HfIr3 (Pm-3m) | experimental | unit cell a = 3.935 Å, 15.23 Å³ per atom